Y2O3 is an insulator. Its band gap is 5.6 eV.

The accepted value for the band gap of Lu2Si2O7 is 7.15 eV.